Values from experiment

composition	field gradient asymmetry (lab-measured)
InBr (Cmcm, give or take 0.08, at room temperature, by solid-state NMR, on a powder, for In)	0.58
LiFePO4 (Pnma, at 4.2 K, by Mössbauer spectroscopy, on a powder, for Fe)	0.77